MnAl₆ has a band gap of 0 eV. It is a metal.

The conduction band of AlAs lies about 2.16 eV above its valence band.

E_g(AlPO₄) = 8.1 eV.

Cu1.1Al0.9Se1.9 has a 2.61 eV band gap.